- YbMnSb2 (P4/nmm, tetragonal layered pnictide): magnetic order (experimental) antiferromagnetic
- BaHo2O4 (Pnma, in up-down chains, with one Ho site of two disordered, at 0.2 K, by neutron diffraction, on a powder): magnetic order (experimental) antiferromagnetic
- BaFe2O4 (Cmc21, powder, gamma, stuffed tridymite, orthorhombic Cmc2_1, 300 K): magnetic order (experimental) antiferromagnetic
- HoCuSi (P63/mmc, at low temperature): magnetic order (experimental) antiferromagnetic
- Pd (Fm-3m): magnetic order (experimental) none
- MgPrSn (I4/mmm, in a commensurate pattern, by neutron diffraction, on a powder): magnetic order (experimental) antiferromagnetic
- Ge12Pt4U (Im-3): magnetic order (experimental) none
- LaCoGe3 (I4mm): magnetic order (experimental) none
- Fe (Im-3m): magnetic order (experimental) ferromagnetic
- B6Co12Ho (R-3m, by magnetometry and neutron diffraction, at low temperature): magnetic order (experimental) ferrimagnetic
- EuGePt (P213, at 2.3 K, by neutron diffraction, on a polycrystal): magnetic order (experimental) antiferromagnetic
- NdP (Fm-3m, in a type I pattern, by neutron diffraction, on a powder, at low temperature): magnetic order (experimental) antiferromagnetic
- PrSi2 (I41/amd, down to 5 K, by SQUID magnetometry, on a polycrystal): magnetic order (experimental) ferromagnetic
- CeRhIn4.74Sn0.26 (P4/mmm, tetragonal HoCoGa5-type): magnetic order (experimental) antiferromagnetic
- EuMnO3 (Pnma, of the Mn moments, in a canted A-type pattern, at 3 K, by neutron diffraction, on a powder, for Mn): magnetic order (experimental) antiferromagnetic
- SrMnGe (P4/nmm): magnetic order (experimental) antiferromagnetic